| Compound | Band gap (eV) |
|---|---|
| Pr2O3 | 3.8 |
| Cu2PbO2 | 1.7 |
| KBa2Ta3O10 | 3.5 |
| AgAlO2 | 2.95 |
| Zn2GeO4 | 4.68 |
| RbSc(SeO3)2 | 4.9 |
| CeSbSe2O | 0.6 |
| Zn0.9Ga0.1N0.1O0.9 | 2.82 |
| PrO2 | 2.0 |
| Cd2BiVO6 | 2.78 |